Vanadium(III) oxide chloride exhibits a band gap of 2.0 eV. What is the band gap of samarium oxychloride (SmOCl)? It is 4.74 eV.